{"formula": "Zn (P63/mmc, 298.15 K)", "source": "lab-measured", "standard entropy [J/(mol K)]": 42}
{"formula": "Re2O7 (P212121, 298.15 K)", "source": "lab-measured", "standard entropy [J/(mol K)]": 207}
{"formula": "ZnTe (F-43m, 298.15 K)", "source": "lab-measured", "standard entropy [J/(mol K)]": 82}
{"formula": "CuFeS2 (I-42d, 298.15 K)", "source": "lab-measured", "standard entropy [J/(mol K)]": 125}
{"formula": "NaN3 (R-3m, 298.15 K)", "source": "lab-measured", "standard entropy [J/(mol K)]": 97}
{"formula": "Al4C3 (R-3m, powder, 298.15 K)", "source": "lab-measured", "standard entropy [J/(mol K)]": 89}
{"formula": "FeTe2 (Pnnm, 298.15 K)", "source": "lab-measured", "standard entropy [J/(mol K)]": 100}
{"formula": "Cu2GeS3 (Cc, 298 K)", "source": "lab-measured", "standard entropy [J/(mol K)]": 190}
{"formula": "TlBr (Pm-3m, 298.15 K)", "source": "lab-measured", "standard entropy [J/(mol K)]": 120}
{"formula": "Ti2O3 (R-3c, 298.15 K)", "source": "lab-measured", "standard entropy [J/(mol K)]": 79}
{"formula": "MgSiO3 (Pbca, 298.15 K)", "source": "lab-measured", "standard entropy [J/(mol K)]": 66}
{"formula": "Na2WO4 (Fd-3m, 298.15 K)", "source": "lab-measured", "standard entropy [J/(mol K)]": 161}
{"formula": "BiS0.6Se0.4I (Pnma, 298 K)", "source": "lab-measured", "standard entropy [J/(mol K)]": 153}
{"formula": "CH4N2O (P-421m, 298.15 K)", "source": "lab-measured", "standard entropy [J/(mol K)]": 104}
{"formula": "Cr0.4Te0.6 (P-31c, 298.15 K)", "source": "lab-measured", "standard entropy [J/(mol K)]": 42}
{"formula": "KF (Fm-3m, 298.15 K)", "source": "lab-measured", "standard entropy [J/(mol K)]": 67}
{"formula": "SiO2 (P42/mnm, polycrystal, 298.15 K)", "source": "lab-measured", "standard entropy [J/(mol K)]": 24}
{"formula": "AgAsS2 (C2/c, 298.15 K)", "source": "lab-measured", "standard entropy [J/(mol K)]": 150}
{"formula": "LiH2NO3 (P21/c, 298.15 K)", "source": "lab-measured", "standard entropy [J/(mol K)]": 121}
{"formula": "Bi3Se4 (R-3m, powder, 298 K)", "source": "lab-measured", "standard entropy [J/(mol K)]": 350}
{"formula": "CoSO4 (Cmcm, powder, 298.15 K)", "source": "lab-measured", "standard entropy [J/(mol K)]": 111}
{"formula": "CsBO2 (R-3c, 298.15 K)", "source": "lab-measured", "standard entropy [J/(mol K)]": 104}
{"formula": "Si (Fd-3m, 298.15 K)", "source": "lab-measured", "standard entropy [J/(mol K)]": 19}
{"formula": "KTcO4 (I41/a, 298.15 K)", "source": "lab-measured", "standard entropy [J/(mol K)]": 165}
{"formula": "Na2SO3 (P-3, 298.15 K)", "source": "lab-measured", "standard entropy [J/(mol K)]": 146}
{"formula": "Pu0.993Am0.007O2 (Fm-3m, 298.15 K)", "source": "lab-measured", "standard entropy [J/(mol K)]": 66}
{"formula": "NiWO4 (P2/c, 298.15 K)", "source": "lab-measured", "standard entropy [J/(mol K)]": 119}
{"formula": "LuCl3 (C2/m, 298.15 K)", "source": "lab-measured", "standard entropy [J/(mol K)]": 153}
{"formula": "MnCl2 (R-3m, 298.15 K)", "source": "lab-measured", "standard entropy [J/(mol K)]": 118}
{"formula": "CdO (Fm-3m, 298.15 K)", "source": "lab-measured", "standard entropy [J/(mol K)]": 55}